Some typical values of the bandgap are 6.56 eV for Ba2B5O9Cl, 6.0 eV for KClO4, 2.53 eV for SiH0.8O0.1Cl0.1 and 7.5 eV for Cs2LiYCl6.